| Compound | Band gap (eV) |
|---|---|
| Ga0.877In0.123As0.112Sb0.888 | 0.58 |
| Tl3AsS4 | 1.8 |